Measured properties

[experimental] Tb3Cu4Ge4 (Immm, by neutron diffraction, on a powder): magnetic order = antiferromagnetic
[experimental] Mn5Ge3 (P63/mcm, hexagonal D8_8 (Mn5Si3 type)): magnetic order = ferromagnetic
[experimental] KMoOPO4Cl (C2/m, powder, monoclinic low-temperature, 1.5 K): magnetic order = antiferromagnetic
[experimental] BaCuF4 (Cmc21, in an A-type pattern with weak ferromagnetic canting): magnetic order = antiferromagnetic
[experimental] NaNiF3 (Pnma, in a G-type pattern, by neutron diffraction, at low temperature): magnetic order = antiferromagnetic
[experimental] Pr2NiIrO6 (P21/c, powder, monoclinic ordered double perovskite, 1.5 K): magnetic order = ferrimagnetic
[experimental] CuF2 (P21/c, at 1.9 K, by neutron diffraction, on a powder): magnetic order = antiferromagnetic
[experimental] AlAuNd (Pnma, by magnetic and transport measurements, at low temperature): magnetic order = ferromagnetic
[experimental] GdAg2 (I4/mmm, modulated, with k = (0.362, 0, 1), by neutron diffraction, at low temperature): magnetic order = antiferromagnetic
[experimental] CrCuS2 (R3m, of the Cr moments, in an incommensurate helix, at 10 K, by neutron diffraction, on a powder, for Cr): magnetic order = antiferromagnetic
[experimental] AlCuTb (P-62m, by magnetometry, at low temperature): magnetic order = ferromagnetic
[experimental] Ba2LaRuO6 (C2/m, in a type IIIa pattern, by neutron diffraction, at low temperature): magnetic order = antiferromagnetic
[experimental] YMnSi (P4/nmm, at 2 K, by magnetic measurements): magnetic order = antiferromagnetic
[experimental] Y4FeGa12 (Im-3m, weak and itinerant, on flux-grown crystals, at low temperature): magnetic order = ferromagnetic
[experimental] CdVO3 (Pnma, at 2 K, by SQUID magnetometry, on a polycrystal): magnetic order = ferromagnetic
[experimental] EuS (Fm-3m, ceramic, rock salt (NaCl type)): magnetic order = ferromagnetic
[experimental] EuGePt (P213, at 2.3 K, by neutron diffraction, on a polycrystal): magnetic order = antiferromagnetic
[experimental] InPtTm (P-62m, in a non-collinear triangular pattern, at 1.6 K, by neutron diffraction, on a powder): magnetic order = antiferromagnetic
[experimental] Ce5NiPb3 (P63/mcm, of the Ce moments, at low temperature, for Ce): magnetic order = ferromagnetic
[experimental] BaNi2As2O8 (R-3, rhombohedral honeycomb layered): magnetic order = antiferromagnetic
[experimental] TbTiSi (P4/nmm, of the Tb moments, for Tb): magnetic order = antiferromagnetic
[experimental] Cr3Se4 (C2/m, with ferromagnetic layers that mainly alternate in direction, at 4.2 K): magnetic order = antiferromagnetic
[experimental] Ni2MnAl (Fm-3m, of the Mn moments, for Mn): magnetic order = ferromagnetic
[experimental] EuCr2As2 (I4/mmm, of the Eu moments, for Eu): magnetic order = ferromagnetic
[experimental] GdPd (Cmcm, at 4.2 K, by magnetisation and heat capacity): magnetic order = ferromagnetic
[experimental] Co2VGa (Fm-3m, L2_1 cubic full Heusler): magnetic order = ferromagnetic
[experimental] Eu2Ir2O7 (Fd-3m, cubic pyrochlore, 7 K): magnetic order = antiferromagnetic
[experimental] Ce2RhSi3 (P-62c, by magnetic measurements, on a polycrystal, at low temperature): magnetic order = antiferromagnetic
[experimental] CuCrO2 (R-3m, delafossite): magnetic order = antiferromagnetic
[experimental] HoSi2Ru2 (I4/mmm, of the Ho moments, with k = (0.206, 0, 0), at 3 K, by neutron diffraction, on a single crystal, for Ho): magnetic order = antiferromagnetic
[experimental] BaRu2As2 (I4/mmm, down to 1.8 K): magnetic order = none
[experimental] PrAs (Fm-3m, at 4.2 K, by magnetic susceptibility): magnetic order = none